Gap
- BiSBr: 1.88 eV
- In4S5: 0.9 eV
- KSbP2S6: 2.9 eV
- NaInS0.5Se1.5: 2.48 eV
- BaHf0.64Zr0.36S3: 1.96 eV
- RhAsS: 1.2 eV